Bandgap
- Re6S8Br2: 1.7 eV
- RbPb2Cl2Br3: 3.62 eV